For V3B2, the gap is zero.

The gap in lithium metavanadate (LiVO3) amounts to around 3.1 eV.

NdVO4 (zircon) possesses a gap of 3.72 eV.

The valence and conduction bands of Sr4V2(Se2O7)3 are separated by 2.66 eV.

V3AsN has no gap: it is a metal.

For Mg3(VO4)2, E_g = 3.85 eV.

How wide is the gap in ScV0.4P0.6O4? It's 3.61 eV.

V3As has no gap: it is a metal.

Ga5V2 has no gap: it is a metal.

Lu0.5Dy0.5VO4 possesses a gap of 3.64 eV.